Table 7. Band-gap energy of some solids
Material	$E_g$ (eV)
Ga3Zr	0
In0.8Ga1.2HgSe4	1.89
AgGa0.5In0.5Se2	1.4
GaTaO4	4.61
In3GaAs4	0.57
Ga0.917In0.083As0.079Sb0.921	0.62